Band gap
- TiNi2Sn: 0 eV
- Cu2HgSnS4: 0.9 eV
- Nb2Sn2O7: 2.3 eV
- Cs2Sn2Br3I3: 1.56 eV
- Cs2SnI3Br3: 1.43 eV
- CuInSnSe4: 0.71 eV